BeSe possesses a band gap of approximately 4.2 eV. ThBe13 has a band gap of 0 eV. It is a metal. BeS is an insulator whose band gap is around 5.5 eV. OsBe2 is a metallic conductor, and has no band gap.